{"formula": "Ca0.9988Sr0.0012CO3 (Pnma)", "source": "experimental", "shear modulus [GPa]": 37.1}
{"formula": "Rh (Fm-3m)", "source": "experimental", "shear modulus [GPa]": 154.2}
{"formula": "Ca3Al2Si3O12 (Ia-3d, nanostructure, cubic garnet, 300 K)", "source": "experimental", "shear modulus [GPa]": 103}
{"formula": "Ta (Im-3m)", "source": "experimental", "shear modulus [GPa]": 69.3}
{"formula": "C0.9975B0.0025 (Fd-3m, doped, diamond)", "source": "experimental", "shear modulus [GPa]": 517.1}
{"formula": "Mg2SiO4 (Imma)", "source": "experimental", "shear modulus [GPa]": 115}
{"formula": "NbN (Fm-3m)", "source": "experimental", "shear modulus [GPa]": 165}
{"formula": "Na3AlF6 (P21/c, polycrystal, 99.5% dense)", "source": "experimental", "shear modulus [GPa]": 27}